How wide is the band gap in GAG? It's 5.87 eV.

Consider Sr₂InSbO₆, which has a band gap of around 4.2 eV.

Copper divanadate (Cu₂V₂O₇) has a 2.2 eV band gap.

Bi₂O₂NCN and lead magnesium niobate (Pb₃MgNb₂O₉) have band gaps of 1.8 and 3.41 eV, respectively.

PbTa₄O₁₁ is known to have a band gap of about 3.8 eV.

Bismuth silicon oxide has a band gap of about 3.25 eV.

The band gap of GaInO₃ is 3.3 eV.

The band gap of zinc rhodium oxide is about 2.2 eV.

It takes 1.31 eV to lift an electron across the band gap of ZnFe₄CoO₈.